Bandgap
- PbGeS3: 2.57 eV
- Ag2ZnGeS4: 2.5 eV
- Rb2Sn4S9: 2.56 eV
- Pb19As26S58: 1.59 eV
- LiLa3SnS7: 2.4 eV
- Ni0.3333TiS2: 0 eV
- Sm2Ti2S2O5: 2.0 eV
- ZnCaOS: 3.7 eV
- InS: 1.9 eV
- SnS1.62Se0.38: 1.79 eV